Cs3Sb2Br9 and TlPb2Br0.5I4.5 have forbidden gaps of 2.36 and 2.39 eV, respectively.